The gap of Sc3Rh is 0 eV, as it is metallic. Y2Rh3Sn5 is a metal, with no gap. The gap of CeRh is 0 eV, as it is metallic. For Bi3Rh, the gap is zero. The gap of LaRhSn is 0 eV, as it is metallic. Rh17S15 is a metal (E_g = 0 eV). It takes 1.6 eV to lift an electron across the gap of lanthanum rhodium oxide. HfRh has no gap: it is a metal. LaRhSi3 is metallic, so its gap is 0 eV. What is the gap of B4Rh4Th? It has none, as it is a metal.